La₅As₂S₉Cl₃
Forbidden gap: 2.87 eV

IrLaSi₂
Forbidden gap: 0 eV

LiLa₃SnS₇
Forbidden gap: 2.4 eV

La₂O₂SO₄
Forbidden gap: 5.3 eV

LaPdBi
Forbidden gap: 0.05 eV

LaRh₃
Forbidden gap: 0 eV